| Compound | $E_g$ (eV) |
|---|---|
| Ba₂CaWO₆ | 3.6 |
| Ca₂Sn | 0.9 |
| Ca₃N₂ | 1.55 |
| Ca₅Ga₂Sb₆ | 0.43 |
| CaO | 7.0 |
| Ca₂CdAs₂ | 1.0 |
| CaMgSi | 0.26 |
| CaIrO₃ | 0.34 |
| CaCuO₂ | 1.5 |
| Ca₃GeO | 0.8 |